Bandgap
- Hg3Se2Br2: 2.22 eV
- mercury(II) sulfide: 2.0 eV
- HgSn: 0 eV
- mercury(II) bromide: 3.6 eV
- HoNi0.92Sb: 0.15 eV
- Ho3GaS6: 3.03 eV